Band gap
- K₂Ag₂Sn₂S₆: 2.43 eV
- KBiSe₂ (alloy): 0.84 eV